With a band gap of 1.93 eV, SrBi2O6 is a semiconductor.

C22H22N2O2S2 is a semiconductor. Its band gap is 2.73 eV.

For CsIO3, $E_g$ = 4.2 eV.

For Dy2Mo2O7, the band gap is 0.17 eV.